Measured properties

## LaNi2 (Fd-3m)
Experimental results
unit cell: a = 7.39 Å, 16.8 Å³ per atom

## Mg1.028Mn0.964Ca0.006Fe0.002SiO4 (Pnma)
Experimental results
unit cell: a = 10.49 Å, c = 4.79 Å